Experimental results

Nb0.85Zr0.15 (Im-3m) was studied experimentally, and its unit cell equals a = 3.35 Å.